Mn2Al3 is a metallic conductor, and has no energy gap. The valence and conduction bands of Al2O3 (sapphire) are separated by 9.0 eV. AlSb is a semiconductor. Its energy gap is about 1.6 eV. Al is a metal, with no energy gap. NiAl is a metal, with no energy gap. AlSnBO4 has a 3.73 eV energy gap. ZrAl3 has an energy gap of 0 eV. It is a metal. ThNi2Al3 is metallic, so its energy gap is 0 eV. How wide is the energy gap in Al0.08In1.92Se3? It's 1.8 eV. Another example is AgAlSnSe4, with an energy gap of 1.85 eV.